The conduction band of BiBr0.5I0.5 lies around 0.1 eV above its valence band.

Another example is C8H22N2OBi2I8, with a bandgap of about 1.91 eV.